IrSb2 is known to have a band gap of 0.98 eV.

The conduction band of Ba8Al2IrO14 lies about 0.7 eV above its valence band.

IrSiZr has no band gap: it is a metal.

IrNb has no band gap: it is a metal.

The band gap of IrAsSb is 0.4 eV.

Ir3Th7 is metallic, so its band gap is 0 eV.

YIr2Si2 is a metal (Eg = 0 eV).

UIrGe is a metal (Eg = 0 eV).

IrZn2 has no band gap: it is a metal.

UIr is a metal, with no band gap.